Experimental results

composition, source, value [at.% Cu]
"Te (P3121, film): Highest Cu content at which Te films electrodeposited at room temperature stayed crystalline trigonal Te, with no Cu or copper telluride peaks in X-ray diffraction; films with 11.94 and 16.06 at.% Cu were amorphous (the Cu site was not determined, and this is not an equilibrium solubility)", measured, 8.44